Laboratory data

When LiGaSiO4 (R3) is measured, the unit cell is a = 13.643 Å, c = 9.097 Å, 11.64 Å³ per atom.

Researchers measured As4S3 (Pnma) and found that its unit cell is a = 9.12 Å, b = 7.99 Å, c = 10.1 Å, 26.28 Å³ per atom.

When Zn0.9995Pd0.0005O (P63mc, nanostructure) is measured, the unit cell is a = 3.256 Å, c = 5.239 Å.

Researchers measured KHfCuS3 (Cmcm) and found that its unit cell is a = 3.717 Å, b = 14.011 Å, c = 9.766 Å.

When In2FeS3.6Se0.4 (Fd-3m) is measured, the unit cell is a = 10.659 Å.

Researchers measured C12H16FeN2O8 (C2/m, 293 K) and found that its unit cell is 9.48 Å³ per atom.

Researchers measured KMnF3 (Pnma, powder, 10 K) and found that its unit cell is c = 5.902 Å.

Researchers measured LiAlSi4O10 (P2/c) and found that its unit cell is 13.25 Å³ per atom.

When Si3N4 (P63/m) is measured, the unit cell is a = 7.607 Å, c = 2.911 Å.

When Fe2B3H7C6O6 (P21/c) is measured, the unit cell is 12.56 Å³ per atom.

Researchers measured ZnAg2C4S4N4 (Cc) and found that its unit cell is 19.70 Å³ per atom.

Researchers measured YNiSn (Pnma) and found that its unit cell is a = 7.126 Å, b = 4.439 Å, c = 7.674 Å, 20.23 Å³ per atom.

When CsAlBP2HO9 (P21/c, 295 K) is measured, the unit cell is 12.25 Å³ per atom.

Researchers measured Mg2P2O7 (P21/c) and found that its unit cell is b = 8.295 Å.

When Fe2C (Pnnm, nanostructure) is measured, the unit cell is b = 4.704 Å.

When Bi2Se2Te (R-3m) is measured, the unit cell is a = 4.219 Å.

When TlS (I4/mcm) is measured, the unit cell is a = 7.77 Å, c = 6.79 Å.

Researchers measured RbYP2O7 (P21/c, 293 K) and found that its unit cell is 15.96 Å³ per atom.

Researchers measured As2PbO6 (P-31m, powder) and found that its unit cell is c = 5.504 Å.

Researchers measured KBC3F5 (P21/c, 173 K) and found that its unit cell is 12.63 Å³ per atom.

When InSe (P63/mmc, powder) is measured, the unit cell is a = 4 Å, c = 16.62 Å.

Researchers measured Co1.005Nb3S6 (P6322, 300 K) and found that its unit cell is a = 5.767 Å, c = 11.916 Å.

When Rb2ThSi6O15 (P-1, 293 K) is measured, the unit cell is 15.46 Å³ per atom.

When SbCrS3 (Pnma) is measured, the unit cell is a = 8.665 Å, b = 3.619 Å, c = 12.872 Å.

Researchers measured Li0.95Zn0.05Ge1.95Ga0.05N3 (Cmc21) and found that its unit cell is a = 9.547 Å, b = 5.524 Å, c = 5.051 Å.

When C12H8INO2 (Fdd2, 293 K) is measured, the unit cell is a = 8.215 Å, b = 18.892 Å, c = 14.4 Å, 11.64 Å³ per atom.

Researchers measured Fe1.9Ti0.1O3 (R-3c) and found that its unit cell is a = 5.037 Å, c = 13.748 Å.

When Ba3PbN0.826 (Pm-3m) is measured, the unit cell is a = 5.544 Å.

Researchers measured NpCuPO (P4/nmm, 100 K) and found that its unit cell is a = 3.773 Å, c = 8.189 Å, 14.57 Å³ per atom.

When Er5Ni2In (I4/mcm, polycrystal) is measured, the unit cell is a = 7.546 Å, c = 13.233 Å.

Researchers measured Li3N (P63/mmc, powder, 293 K) and found that its unit cell is a = 3.552 Å, c = 6.311 Å.

When H5C3I2N2 (C2/c, 115 K) is measured, the unit cell is 15.19 Å³ per atom.